The forbidden gap of BiBr0.5I0.5 is 0.1 eV. Sodium iodide (NaI) possesses a forbidden gap of 5.9 eV. Another example is RbPb2Br4I, with a forbidden gap of 2.94 eV. How wide is the forbidden gap in BiI0.3Br0.7? It's around 0.2 eV. Holmium(III) sulfide possesses a forbidden gap of 2.58 eV. For Cu3HoS3, the forbidden gap is about 1.65 eV. HoNiSb possesses a forbidden gap of 0.15 eV. Holmium bismuthide is metallic, so its forbidden gap is 0 eV. HoMo6S8 is a metal (E_g = 0 eV). Lu0.5Ho0.5VO4 is characterized by a forbidden gap of approximately 3.68 eV.